BiCuSO is a semiconductor. Its band gap is 1.07 eV. Bi(BO2)3 has a band gap of 4.55 eV. BiB2O4(OH) has a band gap of approximately 4.28 eV. For Bi2Ir, the band gap is zero. Caesium bismuthide (Cs3Bi) is characterized by a band gap of about 0.5 eV. Take the band gap of Bi2InNbO7 to be approximately 2.7 eV. Consider Bi2OS2, which has a band gap of 0.99 eV. For SiBiTe3, the band gap is 0.25 eV. Bi2ZnOB2O6 is characterized by a band gap of 3.03 eV. Bismuth(I) iodide (BiI) is a narrow-gap material. Its band gap is 0.14 eV.